- BN (F-43m): relative change of the refractive index per GPa of pressure, (1/n) dn/dP (negative: the index falls), from a fit up to 9 GPa: value (experimental) -3.2 × 10⁻⁴ per GPa